RbZn2BBr2O3 is an insulator. Its bandgap is 5.79 eV.

With a bandgap of 2.09 eV, B4C is a semiconductor.

The accepted value for the bandgap of BN (hexagonal) is approximately 5.96 eV.

ErIr4B4 has no bandgap: it is a metal.

For YRuB2, the bandgap is zero.

Li2B4O7 exhibits a bandgap of 10.1 eV.